Table 1. Band gap of some solids
Material	E_g (eV)
CdAg2(PS3)2	2.49
CsCdTmTe3	2.01
Rb2CdP2Se6	2.58
CdAlInS4	3.2
Eu(CdSb)2	0.52
Cd2NF	2.48
K6CdTe4	2.51
cadmium orthogermanate	3.15
cadmium(II) bromide (CdBr2)	4.5
Mn0.5Cd0.5S	2.24